Measurements on NdFeO3 (Pnma, powder, orthorhombic perovskite, Pnma setting, 300 K) yield a unit cell of a = 5.59 Å, b = 7.76 Å, c = 5.45 Å.
By experiment, one obtains for NpSe2O6 (P21/c, 296 K) a unit cell of 14.45 Å³ per atom.